Values from experiment

formula	value (lab-measured) [K]
MnSi (P213, powder): Helimagnetic ordering temperature of MnSi with about 6% of the Si replaced by Ge, from zero-field neutron diffraction; raised from 29.5 K in pure MnSi	38.6
NiBi3 (Pnma, film): Superconducting ordering temperature (resistive onset) of NiBi3 films on sapphire, about the same at nominal thicknesses of 40 nm and 120 nm, so unchanged by thinning over that range; the source quotes 4.05 K for bulk NiBi3	4.4